Some typical values of the bandgap are 2.07 eV for Cs₃Bi₂I₆Cl₃, 1.6 eV for tricesium antimonide (Cs₃Sb), 9.9 eV for cesium fluoride and 1.52 eV for Cs2SnI3.18Br2.82.